The band gap of Na₃Sn₂ClF₆ is around 3.88 eV.

Consider gallium fluoride, which has a band gap of 9.8 eV.

Hg₃TaF₆ is metallic, so its band gap is 0 eV.

It takes 9.7 eV to lift an electron across the band gap of lanthanum fluoride.

Consider Bi₇O₅F₁₁, which has a band gap of around 4.05 eV.

Rubidium calcium trifluoride (RbCaF₃) is an insulator whose band gap is approximately 10.9 eV.